SbF3 has a band gap of about 4.3 eV.

Consider Bi3SbO7, which has a band gap of 2.71 eV.

Eg(Mg3Sb1.4Bi0.6) = 0.27 eV.

RbSb is known to have a band gap of 0.88 eV.

The band gap of La4InSbS9 is 2.07 eV.

Rb4CuSb2Cl12 is a semiconductor with a band gap of 0.9 eV.